The band gap is 2.3 eV for Al0.9In1.1Se3 and 0 eV for EuPdIn.